LiBO2
Bandgap: 7.56 eV

Re7B3
Bandgap: 0 eV

B2LaRh3
Bandgap: 0 eV

UB12
Bandgap: 0 eV

BaAl2B2O7
Bandgap: 6.19 eV

TiB2
Bandgap: 0 eV

NH4Zn2BO3Cl2
Bandgap: 6.53 eV

LiAlB14
Bandgap: 1.82 eV

TaB2
Bandgap: 0 eV

CrB
Bandgap: 0 eV